Table 9. Band gap of some solids
Material	$E_g$ (eV)
AgTlSe2	0.72
Ag2ZrF2(SeO3)2	3.12
AgBi(PSe3)2	1.4
AgMo6S8	0
AgGaTe2	1.32
K2Ag2GeSe4	2.0